Experimental results

- Ni0.971Zn0.029O (Fm-3m, film, optical transmission): band gap (measured) 3.8 eV
- TiO2 (I41/amd, film, anatase, UV-Vis transmittance): band gap (measured) 3.3 eV
- Sn0.91Co0.09S2 (P-3m1, nanostructure, optical transmittance): band gap (measured) 1.9 eV
- GaSe (P63/mmc, film, 2 layers, scanning tunnelling spectroscopy, 77 K): band gap (measured) 3.0 eV
- Ca1.98Eu0.02Ga2GeO7 (P-421m, doped, tetragonal melilite-type, optical absorption spectroscopy): band gap (measured) 4.8 eV
- CuIn0.82Ga0.18S2 (I-42d, chalcopyrite, external quantum efficiency): band gap (measured) 1.6 eV
- Zn2NCl (Pna21): band gap (measured) 3.2 eV
- Sr2Ni0.4Zn0.6TeO6 (C2/m, diffuse reflectance, 298 K): band gap (measured) 3.9 eV
- CeO2 (Fm-3m, fluorite, UV-visible absorption): band gap (measured) 3.2 eV
- AgGa0.5In0.5Se2 (I-42d, optical transmission edge): band gap (measured) 1.4 eV
- Pb0.91Ge0.09Se (Fm-3m, infrared diffuse reflectance, 295 K): band gap (measured) 0.3 eV
- AgBiI4 (Fd-3m, optical absorption): band gap (measured) 1.6 eV
- CeYbS3 (Pnma, diffuse reflectance): band gap (measured) 1.3 eV
- CdGa2Se4 (I-4, powder, diffuse reflectance, 295 K): band gap (measured) 2.5 eV
- SnS (Pnma, orthorhombic (GeS-type, Pnma), x-polarised optical absorption, 20 K): band gap (measured) 1.2 eV
- AlN (P63mc, film, quoted edge for E perpendicular to c (A transition), in the basal plane, 300 K): band gap (measured) 6.2 eV